Table 7. Band gap of some solids
Material	Eg (eV)
Bi₂Te₂S	0.22
AgSb0.3Bi2.7S5	0.6